HfRe2 is a metal, with no band gap.

HfRh has a band gap of 0 eV. It is a metal.

CsHfCuSe3 is characterized by a band gap of about 1.2 eV.

Hafnium monoboride is a metal (Eg = 0 eV).